With a band gap of approximately 0.33 eV, Tb₄Ti(SeO)₄ is a narrow-gap material. Li₅AlSe₄ is a wide-gap material. Its band gap is around 3.65 eV.